Li2Cd3(SeO3)4 is a wide-gap material with a band gap of around 4.88 eV. The valence and conduction bands of Sr2ZnCu2(SeO)2 are separated by 2.16 eV. BiRhO3 possesses a band gap of about 1.3 eV. SrTi(PO4)2 exhibits a band gap of approximately 3.6 eV. Erbium manganite (ErMnO3) is a semiconductor with a band gap of 1.6 eV. The band gap in lithium gallate (LiGaO2) amounts to 5.6 eV.